Laboratory data

KMnF4 (P21/c) | experimental | Néel temperature 5.2 K
Er3Cu4Sn4 (C2/m, from the magnetic susceptibility, for one Er site, the other ordering near 2 K) | experimental | Néel temperature 5.8 K
LuFeO3 (Pnma) | experimental | Néel temperature 620 K
NiCO3 (R-3c, by magnetisation, on a powder) | experimental | Néel temperature 24 K
LiCrS2 (P-3m1) | experimental | Néel temperature 55 K
InMgTm (P-62m, give or take 1, by magnetic susceptibility) | experimental | Néel temperature 3 K
NdSb (Fm-3m, by electrical resistance, on a single crystal) | experimental | Néel temperature 15.3 K
YbVO3 (Pnma, of the V moments, by diffraction, heat capacity and magnetisation, on a polycrystal, for V) | experimental | Néel temperature 104 K
CeCoSi (P4/nmm, roughly, of the Ce moments, from the electrical resistivity, on a polycrystal, for Ce) | experimental | Néel temperature 9.5 K
Pb2CoTeO6 (P21/c, roughly, from the heat capacity, on a polycrystal) | experimental | Néel temperature 16 K
GdCu4Al8 (I4/mmm, on a single crystal) | experimental | Néel temperature 35 K
CeMg3 (Fm-3m, from susceptibility and heat capacity, on a single crystal) | experimental | Néel temperature 2.6 K